## LiH2N (I-4): Pressure at which tetragonal (I-4) alpha-LiNH2 is recovered from the high-pressure beta phase on decompression (approximate)
Measured results
value: 8 GPa

## Au (Fm-3m): Shock stress at which fcc gold begins to transform to bcc on the shock Hugoniot (shock-heated, not room temperature). The onset is bracketed between 150 and 176 GPa; the value is the upper bound, the lowest stress at which bcc was seen, mixed with fcc
Measured results
value: 176 GPa